Band gap
- CuCrSnSe4: 0.5 eV
- In4SnSe4: 1.6 eV
- lead monoselenide: 0.27 eV
- Fe2SiSe4: 0.66 eV
- copper cadmium germanium selenide: 1.2 eV
- mercury selenogallate (HgGa2Se4): 1.95 eV